Measured properties

- CoTeMoO6 (P21212, 298 K): unit cell (experimental) a = 5.06 Å, b = 5.24 Å, c = 8.85 Å, 13.0 Å³ per atom
- Ni5As2 (P63cm): unit cell (experimental) a = 6.83 Å, c = 12.51 Å, 12.0 Å³ per atom